Ba8Si46
Band gap: 0 eV

Ca2Al3Si4
Band gap: 0 eV

Sr2SiS4
Band gap: 4.35 eV

Cu2ZnSn0.8Si0.2Se4
Band gap: 1.3 eV

LaFeSiH
Band gap: 0 eV

manganese silicon nitride (MnSiN2)
Band gap: 3.5 eV